SnP2S6 (R3, layered rhombohedral R3, hexagonal setting) by measurement -> unit cell a = 5.999 Å, c = 19.424 Å
CaP4H2O12 (P21/c) by measurement -> unit cell 12.79 Å³ per atom
YbMnGe (Pnma) by measurement -> unit cell a = 7.266 Å, b = 4.296 Å, c = 8.014 Å, 20.85 Å³ per atom
Ho2Ni3Si5 (Ibam, polycrystal, 10 K) by measurement -> unit cell a = 9.525 Å, b = 11.059 Å, c = 5.603 Å